- Ni (Fm-3m, 0 K): bulk modulus (measured) 188 GPa
- Ti0.86Al0.10V0.04 (P63/mmc, alpha (hcp), 300 K): bulk modulus (measured) 101 GPa
- SmFeO3 (Pnma, powder, orthorhombic perovskite): bulk modulus (measured) 183 GPa
- PdH (Fm-3m): bulk modulus (measured) 159 GPa